Copper indium telluride (CuInTe2) is a semiconductor. Its band gap is about 0.95 eV.

Na3InP2's band gap is 1.37 eV.

CePtIn is a metallic conductor, and has no band gap.

NaInS2 is a semiconductor. Its band gap is 2.3 eV.

InGaZn9O12 is a wide-gap material whose band gap is around 3.02 eV.

The band gap of Ti2InN is 0 eV, as it is metallic.

Another example is Cd(InTe2)2, with a band gap of around 1.15 eV.

AgIn2 has a band gap of 0 eV. It is a metal.

TmIn3 has no band gap: it is a metal.

Another example is Ba2YInSe5, with a band gap of around 2.31 eV.